How wide is the energy gap in Sm2Ti2O7? It's 3.5 eV.

The accepted value for the energy gap of TiSiRu2 is 0.24 eV.